Consider SrIr4In2Ge4, which has a band gap of approximately 0.25 eV.

Y2Ir2O7 is a narrow-gap material with a band gap of about 0.4 eV.

The band gap of LaIrGe3 is 0 eV, as it is metallic.

The band gap of IrTi is 0 eV, as it is metallic.

UIr2Si2 is a metallic conductor, and has no band gap.

Another example is Ba8Al2IrO14, with a band gap of about 0.7 eV.